Gap
- Cd2GeO4: 3.15 eV
- Pr2TeO2: 2.6 eV
- HoMnO3: 1.35 eV
- Ba0.75Sr1.25ZnWO6: 3.58 eV
- Be0.6Zn0.4O: 5.01 eV
- NaVO3: 3.1 eV
- Sr2ZnCu2(SO)2: 2.7 eV
- AgBiO3: 0.87 eV
- Bi12O15Cl6: 2.54 eV
- Te2V2O9: 2.0 eV